Measurements on Cu0.4Ag0.6InTe2 (I-42d, 295 K) yield a transverse speed of sound of 1.634 km/s.
Measurements on Al (Fm-3m, by resonant ultrasound spectroscopy, on an annealed polycrystal) yield a transverse speed of sound of 3.12 km/s.
By experiment, one obtains for LuPO4 (I41/amd) a transverse speed of sound of 3.351 km/s.
By experiment, one obtains for HfCoSb (F-43m, ceramic, half-Heusler) a transverse speed of sound of 2.709 km/s.
Measurements on Er (P63/mmc) yield a transverse speed of sound of 1.84 km/s.
By experiment, one obtains for LiCoO2 (R-3m, polycrystal, 95% dense) a transverse speed of sound of 4.088 km/s.
By experiment, one obtains for Na2Ga6Te10 (R32, ceramic, 95% dense, filled beta-Mn type, Na2Ga6Te10 type, 298 K) a transverse speed of sound of 1.669 km/s.
Measurements on Fe (Im-3m, polycrystal, 295 K) yield a transverse speed of sound of 3.24 km/s.
Measurements on Ca3Al2Si3O12 (Ia-3d, from the shear modulus) yield a transverse speed of sound of 5.5 km/s.
Measurements on Fe2SiO4 (Fd-3m, polycrystal) yield a transverse speed of sound of 4.1 km/s.
By experiment, one obtains for Ni4Sb8.2Sn3.8 (Im-3, 99% dense, 295 K) a transverse speed of sound of 2.29 km/s.
Measurements on Mg2.99Y0.01Sb2 (P-3m1, 95% dense) yield a transverse speed of sound of 1.996 km/s.
By experiment, one obtains for VSi2 (P6422, by ultrasonic measurement) a transverse speed of sound of 5.54 km/s.
Measurements on ZnO (P63mc) yield a transverse speed of sound of 2.84 km/s.
By experiment, one obtains for Sn (I41/amd, polycrystal, 295 K) a transverse speed of sound of 1.67 km/s.
By experiment, one obtains for CuInTe2 (I-42d, polycrystal, 295 K) a transverse speed of sound of 1.853 km/s.